Some typical values of the band-gap energy are 6.1 eV for RbI, 3.5 eV for CdI2, 2.59 eV for GeI2, 1.86 eV for Tl6SeI4, 1.11 eV for Ag3SI (β), 1.2 eV for CrI3, 3.74 eV for Cs5Cu3Cl6I2, 2.92 eV for AgH3C4IN, 2.35 eV for Tl4PbI6 and 3.96 eV for Sn(IO3)4.